SnMo6S8 is metallic, so its bandgap is 0 eV.

With a bandgap of 2.3 eV, CsSn0.28Ge0.72Br3 is a semiconductor.

The bandgap of SmTe (0.63 eV) is narrower than that of Sm2CuO4 (1.2 eV).